YNbO₄'s gap is 4.4 eV.

LaRhO₃ is characterized by a gap of 1.6 eV.